Cd0.5Ca0.5O is a semiconductor whose band gap is about 2.83 eV. What is the band gap of KCa2Fe4As4F2? It has none, as it is a metal. CaFeOS's band gap is approximately 1.43 eV. The band gap in ScCuCa0.05O2 amounts to 3.93 eV. Ca0.95Mn0.05MoO4's band gap is approximately 3.76 eV. The band gap of CaS is 4.4 eV. Eg(Ba2Ca(BO2)6) = 6.97 eV. Ca5Ga2Sb6 exhibits a band gap of 0.43 eV. What is the band gap of CaPtSi3? It has none, as it is a metal. Na2Ca2(CO3)3 is known to have a band gap of 6.05 eV.